HfS0.51Se1.49's bandgap is 1.35 eV.

Another example is KHfCuSe3, with a bandgap of 1.3 eV.

Neodymium hafnium oxide (Nd2Hf2O7) is a wide-gap material with a bandgap of 5.0 eV.

Hafnium(IV) selenide is a semiconductor. Its bandgap is 1.13 eV.

Hafnium diboride (HfB2) has a bandgap of 0 eV. It is a metal.

What is the bandgap of cesium hexachlorohafnate (Cs2HfCl6)? It is 5.6 eV.

HfRuP is a metallic conductor, and has no bandgap.

The bandgap of hafnium trialuminide is 0 eV, as it is metallic.

For hafnium metal (Hf), the bandgap is zero.

Hafnium(IV) sulfide (HfS2) has a bandgap of about 1.96 eV.